In8S2.82Te12.18
Energy gap: 1.12 eV

NiTe2
Energy gap: 0 eV

Pb0.8Sn0.2Te
Energy gap: 0.2 eV

FeTe2
Energy gap: 0.92 eV

ThNi2Al3
Energy gap: 0 eV

Th3As4
Energy gap: 0.43 eV

ThGa4Co
Energy gap: 0 eV

ThO2
Energy gap: 5.75 eV

K3Cu3Th2S7
Energy gap: 2.49 eV

ThPt2
Energy gap: 0 eV